Band gap
- BaFe2(PO4)2: 1.5 eV
- BaFe2Se3: 0.25 eV
- BaBiBS4: 2.34 eV
- BaAu2S2: 2.49 eV